Reported measurements

| composition | unit cell, measured |
|---|---|
| Fe2PClO4 (C2/c) | 13.54 Å³ per atom |
| Mn5Si0.6P0.4B2 (I4/mcm, 295 K) | a = 5.583 Å, c = 10.457 Å |
| KRb2InF6 (Fm-3m, powder, 298 K) | a = 9.091 Å |
| DyIr2Si2 (I4/mmm) | a = 4.029 Å, c = 9.856 Å |